Fe₅Si₃ is a metallic conductor, and has no energy gap. The energy gap in Os₂Si₃ amounts to 2.3 eV. E_g(K₃Ta₃Si₂O₁₃) = 4.1 eV. CePt₂Si₂ is metallic, so its energy gap is 0 eV. CeCoSi₃ has no energy gap: it is a metal. The energy gap of SiP₂ is 2.0 eV. Cr₅Si₃ is a metal (E_g = 0 eV). Another example is Al₄SiO₈, with an energy gap of 7.7 eV. SrSiN₂ (E_g = 4.2 eV) is a wide-gap material. CePtSi₂ has no energy gap: it is a metal.